What is the band gap of CeRh2As2? It has none, as it is a metal.

Ce2IrIn8 is a metal, with no band gap.